compound & method & value [1e-6 per bar] \\
\hline
GaS (P63/mmc): Relative pressure coefficient (1/ν)(dν/dP) of the 296 cm-1 E2g in-plane Raman mode of bulk GaS under hydrostatic pressure (not biaxial strain); positive means stiffening on compression & experiment & 2.2 \\
GaS (P63/mmc): Relative pressure coefficient (1/ν)(dν/dP) of the 23 cm-1 E2g rigid-layer shear Raman mode of bulk GaS under hydrostatic pressure (not biaxial strain); positive means stiffening on compression & experiment & 22 \\